The bandgap is 1.75 eV for NiOOH, 0.2 eV for NdNiO3, 0 eV for NiZr and 1.6 eV for nickel hexathiohypodiphosphate.